| Compound | Band gap (eV) |
|---|---|
| UCo₂Ge₂ | 0 |
| CoAs | 0 |
| Li₂CoSn₃S₈ | 1.36 |
| Co(SiP)₃ | 1.46 |
| U₂Co₃Si₅ | 0 |
| CoTiO₃ | 2.25 |
| CoLu₃ | 0 |
| ZrCo₂Zn₂₀ | 0 |
| ThGa₄Co | 0 |
| PtCo | 0 |